The band gap of YRu₂B₂C is 0 eV, as it is metallic.

For Cu₃YS₃, E_g = 1.78 eV.

YSe is a metal (E_g = 0 eV).

YRh₄B₄ is a metallic conductor, and has no band gap.

For Y₅Ge₃, the band gap is zero.

For Pt₂Y₃, the band gap is zero.

Xe has a 9.3 eV band gap.

As₃W₂ has no band gap: it is a metal.

Be₂₂W is a metal (E_g = 0 eV).

Sr₂WO₅ exhibits a band gap of around 4.0 eV.